Caesium telluride (Cs2Te) is a wide-gap material. Its bandgap is 3.3 eV. Ag3AuTe2 is a semiconductor with a bandgap of about 0.58 eV. Samarium sesquitelluride (Sm2Te3) is a semiconductor. Its bandgap is about 0.7 eV. Zinc telluride (ZnTe) is known to have a bandgap of 2.26 eV. It takes approximately 1.79 eV to lift an electron across the bandgap of GaSe0.7Te0.3. Sr2ZnTeO6 is characterized by a bandgap of 4.14 eV.